{"formula": "Pd2SnU2 (P4/mbm, from the specific heat)", "source": "measured", "Sommerfeld coefficient [mJ/(mol K²)]": 203}
{"formula": "UAs2 (P4/nmm, at low temperatures, from the heat capacity, on a single crystal)", "source": "measured", "Sommerfeld coefficient [mJ/(mol K²)]": 11.7}
{"formula": "USb2 (P4/nmm, from the heat capacity)", "source": "measured", "Sommerfeld coefficient [mJ/(mol K²)]": 27}
{"formula": "UPS (P4/nmm, at low temperatures, from the heat capacity, on a single crystal)", "source": "measured", "Sommerfeld coefficient [mJ/(mol K²)]": 23}
{"formula": "TlBi2 (P6/mmm, below 4 K, by relaxation calorimetry, on a polycrystal)", "source": "measured", "Sommerfeld coefficient [mJ/(mol K²)]": 8.63}
{"formula": "NbP (I41md, below 10 K, from the heat capacity, on a single crystal)", "source": "measured", "Sommerfeld coefficient [mJ/(mol K²)]": 0.15}
{"formula": "LuGeAu (P63mc, from the low-temperature heat capacity, on a single crystal)", "source": "measured", "Sommerfeld coefficient [mJ/(mol K²)]": 0.741}
{"formula": "UAu2Si2 (I4/mmm, roughly, below 7 K, from the heat capacity, on a single crystal)", "source": "measured", "Sommerfeld coefficient [mJ/(mol K²)]": 150}
{"formula": "OsB2 (Pmmn, below 10 K, by heat capacity, on a single crystal)", "source": "measured", "Sommerfeld coefficient [mJ/(mol K²)]": 1.95}
{"formula": "CeAgAs2 (Pbcm, in the antiferromagnetic state, at a low temperature, from the heat capacity, on a single crystal)", "source": "measured", "Sommerfeld coefficient [mJ/(mol K²)]": 50}
{"formula": "Sn4As3 (R-3m, in a structure assigned to a non-centrosymmetric group, from 0.37 to 2 K, by heat capacity, on a single crystal)", "source": "measured", "Sommerfeld coefficient [mJ/(mol K²)]": 6.66}
{"formula": "In2Mo6Se6 (P63/m, with about 5% of the In missing, from 1.3 to 10 K, by relaxation calorimetry, on a single crystal)", "source": "measured", "Sommerfeld coefficient [mJ/(mol K²)]": 0.91}